The band gap is 2.08 eV in AgAsS2, against 1.06 eV in GeAs2. For Tl3AsS4, the band gap is 1.8 eV. CoAs2 is known to have a band gap of approximately 0.35 eV. NdZnAsO is characterized by a band gap of about 1.9 eV. As2O3 is a wide-gap material with a band gap of 4.0 eV. For FeAsS, Eg = 0.78 eV. The band gap of KCo2As2 is 0 eV, as it is metallic. Cu3AsS4's band gap is around 1.24 eV. Ca6As1.01Sb0.99N2 is a semiconductor whose band gap is approximately 1.5 eV.